Band-gap energy
- tantalum(V) oxide: 4.0 eV
- Mn4Ta2O9: 3.5 eV
- tantalum phosphide (TaP): 0 eV
- LiNb0.3Ta0.7O3: 4.09 eV